Measured properties

When UBe13 (Fm-3c) is measured, the unit cell is a = 10.268 Å, 9.67 Å³ per atom. Researchers measured Mg(As2Rh3)2 (P-6m2) and found that its unit cell is a = 7.271 Å, c = 3.612 Å. When NaAlSi2O6 (C2/c, 96 K) is measured, the unit cell is 10.03 Å³ per atom. When NaSm2IrO6 (P21/c, 294 K) is measured, the unit cell is 12.66 Å³ per atom. When Na2Ca3Si6O16 (P-1) is measured, the unit cell is 12.95 Å³ per atom. When Er2Ge2O7 (Fd-3m, powder) is measured, the unit cell is a = 9.88 Å. When Rb4SnSb6 (P-3) is measured, the unit cell is a = 14.92 Å, c = 14.426 Å, 42.14 Å³ per atom. When Sm2AlO4F (P21/c, 298 K) is measured, the unit cell is 13.61 Å³ per atom. When Gd3Si2S8Br (C2/c) is measured, the unit cell is a = 15.565 Å, b = 7.508 Å, c = 10.745 Å. When NaH9Rh2C5O12 (P21/c) is measured, the unit cell is 10.54 Å³ per atom. When C8H6BrN (P-1, 296 K) is measured, the unit cell is 12.22 Å³ per atom. Researchers measured MnTe (P63/mmc) and found that its unit cell is a = 4.137 Å, c = 6.717 Å, 24.89 Å³ per atom. Researchers measured CsInI4 (P21/c) and found that its unit cell is 47.41 Å³ per atom. Researchers measured MgSO4 (Pnma, 4 K) and found that its unit cell is a = 8.582 Å, b = 6.673 Å, c = 4.734 Å, 11.30 Å³ per atom. Researchers measured NaY3SiS7 (P63) and found that its unit cell is a = 9.766 Å, c = 5.706 Å, 19.64 Å³ per atom. When CuH2SeO5 (P-1) is measured, the unit cell is 10.67 Å³ per atom. Researchers measured B5PbO7F3 (Cmc21, 296 K) and found that its unit cell is a = 10.025 Å, b = 8.764 Å, c = 8.073 Å, 11.08 Å³ per atom. Researchers measured BaAlBO3F2 (P-6, 296 K) and found that its unit cell is a = 4.888 Å, c = 9.403 Å, 12.16 Å³ per atom. Researchers measured ErSi (Cmcm) and found that its unit cell is a = 4.195 Å, b = 10.353 Å, c = 3.779 Å, 20.52 Å³ per atom. Researchers measured LiNiCrF6 (P42/mnm) and found that its unit cell is a = 4.612 Å. When Tl6SeI4 (P4/mnc) is measured, the unit cell is a = 9.178 Å, c = 9.675 Å, 37.04 Å³ per atom. When BaMn2Sb2 (I4/mmm, powder) is measured, the unit cell is a = 4.418 Å, c = 14.4 Å. Researchers measured CoRhMnGa (Fm-3m) and found that its unit cell is a = 5.976 Å. When Mn3Pt (Pm-3m) is measured, the unit cell is a = 3.833 Å, 14.08 Å³ per atom. When YbPd (Pm-3m) is measured, the unit cell is a = 3.44 Å, 20.35 Å³ per atom. When TiGaNi6 (Pm-3m) is measured, the unit cell is a = 3.599 Å. Researchers measured NH5LaC5O9S2 (P-1, 293 K) and found that its unit cell is 11.38 Å³ per atom. When MnAlF5 (Ama2) is measured, the unit cell is a = 9.54 Å, b = 9.85 Å, c = 3.58 Å, 12.01 Å³ per atom. When AgH6C6NO4 (P21/c, 296 K) is measured, the unit cell is 9.99 Å³ per atom. Researchers measured C14H20CuF12N2O2 (P2/c, 295 K) and found that its unit cell is a = 12.078 Å. When YEr(FeO3)2 (Pnma, 295 K) is measured, the unit cell is a = 5.595 Å. Researchers measured ScRhGe (Pnma, powder) and found that its unit cell is a = 6.511 Å.